Measurements on Ca3Mn2Si3O12 (Ia-3d) yield a unit cell of a = 12.07 Å, 11.0 Å³ per atom.
By experiment, one obtains for YMn2.99Zn15.24In3.77 (Fd-3m, cubic CeCr2Al20 type, 300 K) a unit cell of a = 14.5 Å.
Measurements on Dy3InN (Pm-3m) yield a unit cell of a = 4.79 Å, 21.9 Å³ per atom.
Measurements on K2NaRhF6 (Fm-3m) yield a unit cell of a = 8.36 Å, 14.6 Å³ per atom.